Rh2MnPb (Fm-3m) | experimental | net moment 4.12 μB per formula unit
CdCr2Se4 (Fd-3m, at a low temperature, by SQUID magnetometry, on a polycrystal) | experimental | net moment 6 μB per formula unit
EuS (Fm-3m, roughly, at a low temperature, by SQUID magnetometry, on a sintered polycrystal) | experimental | net moment 7 μB per formula unit
GdNi (Cmcm) | experimental | net moment 7.2 μB per formula unit
MnRuAs (P-62m, from the saturation magnetisation) | experimental | net moment 3.96 μB per formula unit
Cr2CuS4 (Fd-3m) | experimental | net moment 5 μB per formula unit
As2CuU (P4/nmm, by magnetic measurements, on a single crystal) | experimental | net moment 1.27 μB per formula unit
HgCr2Se4 (Fd-3m, give or take 0.1, at 2 K, by magnetometry, on a single crystal) | experimental | net moment 6 μB per formula unit